YZn is a metal (Eg = 0 eV).

For Zn0.11Cd0.89Se, Eg = 1.82 eV.

It takes approximately 6.53 eV to lift an electron across the band gap of NH4Zn2BO3Cl2.

Lu0.5Yb0.5VO4 (Eg = 3.66 eV) is a wide-gap material.

For CdYb2S4, the band gap is about 2.5 eV.

Yb2Ni12As7 is a metallic conductor, and has no band gap.

YbAlB4 has no band gap: it is a metal.

The band gap of YbC6 is 0 eV, as it is metallic.

The band gap in NaYbS2 amounts to 2.7 eV.

Take the band gap of ytterbium(III) sulfide to be 2.38 eV.